Ba3LaNb3O12 is a wide-gap material with a bandgap of approximately 4.07 eV. LaAuSb2 has no bandgap: it is a metal.